- NbZn3 (Pm-3m): unit cell (experimental) a = 3.934 Å, 15.22 Å³ per atom
- HfGa2 (I41/amd): unit cell (experimental) a = 4.046 Å, c = 25.446 Å, 17.36 Å³ per atom
- Sr0.065Bi2Se2.9S0.1 (R-3m, 295 K): unit cell (experimental) a = 4.141 Å, c = 28.555 Å
- Gd5Si4 (Pnma, 293 K): unit cell (experimental) a = 7.474 Å, b = 14.753 Å, c = 7.742 Å, 23.71 Å³ per atom
- Ag2Te2O7 (Imma): unit cell (experimental) a = 7.266 Å, b = 10.143 Å, c = 7.602 Å
- NaHSeO4 (P21/c): unit cell (experimental) a = 5.295 Å, b = 7.873 Å
- Cs3ScCl6 (Fm-3m, 293 K): unit cell (experimental) a = 11.127 Å, 34.44 Å³ per atom
- SrTi0.75Zr0.25O3 (Pm-3m): unit cell (experimental) a = 3.955 Å
- (C6H5C2H4NH3)2PbBr4 (P-1, powder, triclinic 2D Ruddlesden-Popper perovskite, 300 K): unit cell (experimental) a = 11.61 Å, b = 11.62 Å, c = 17.57 Å
- CH7N7O4 (P-1, 293 K): unit cell (experimental) a = 7.097 Å
- Y2SiO5 (C2/c): unit cell (experimental) 13.83 Å³ per atom
- ZrV6Sn6 (P6/mmm, 295 K): unit cell (experimental) a = 5.46 Å, c = 9.163 Å